Gd₂SiO₅
Band gap: 5.95 eV

GdCo₉Si₄
Band gap: 0 eV